Some typical values of the bandgap are 2.38 eV for Ce4Si3S12, 0 eV for CeCo2Si2, 3.25 eV for CeNbO4 and 1.8 eV for KCuCe2S6.